Table 6. Band gap of some solids
Material	E_g (eV)
Rb2PdC2	2.77
CuH3C4IN	2.28